Reported measurements

- Na3Nd14Ru6O36 (R-3c, 293 K): unit cell (measured) a = 9.678 Å, c = 55.416 Å, 12.70 Å³ per atom
- BaSO4 (Pnma, powder): unit cell (measured) b = 5.454 Å
- KLi4NbO5 (P-1): unit cell (measured) a = 8.169 Å, b = 5.922 Å, c = 5.897 Å
- CsYHgSe3 (Cmcm, 153 K): unit cell (measured) a = 4.223 Å, b = 15.839 Å, c = 10.997 Å, 30.65 Å³ per atom